Measured properties

When Sr2Cr2H2OF10 (Cmce, 295 K) is measured, the unit cell is a = 7.773 Å, b = 19.795 Å, c = 10.723 Å, 12.13 Å³ per atom.

When NiH4C2S4N2 (P21/c, 100 K) is measured, the unit cell is 14.81 Å³ per atom.

Researchers measured AlV2O4 (Fd-3m) and found that its unit cell is a = 8.192 Å, 9.82 Å³ per atom.

Researchers measured Ni2Si (Pnma, powder) and found that its unit cell is a = 5.007 Å.

Researchers measured C23H16 (P21, 100 K) and found that its unit cell is 9.70 Å³ per atom.

Researchers measured Sb2O3 (Fd-3m, powder, alpha, cubic senarmontite, 300 K) and found that its unit cell is a = 11.15 Å.

Researchers measured Yb4PdMg (F-43m) and found that its unit cell is a = 14.346 Å.

Researchers measured Y6NiI10 (P-1, 293 K) and found that its unit cell is a = 7.57 Å.

When C7H3ClN2O2 (P-1, 294 K) is measured, the unit cell is 12.91 Å³ per atom.

Researchers measured TaS2 (P63/mmc) and found that its unit cell is a = 3.314 Å, c = 12.097 Å, 19.18 Å³ per atom.

When CaZn2P2 (P-3m1) is measured, the unit cell is a = 4.038 Å, c = 6.836 Å, 19.31 Å³ per atom.

Researchers measured LiZnSb (F-43m, powder) and found that its unit cell is a = 6.23 Å.